The accepted value for the band gap of CaCe₂S₄ is 2.15 eV. CaAl₂S₄ is characterized by a band gap of 4.63 eV. Eg(HfS0.51Se1.49) = 1.35 eV. Cu2Ga2.4ZnS5.6's band gap is around 2.3 eV.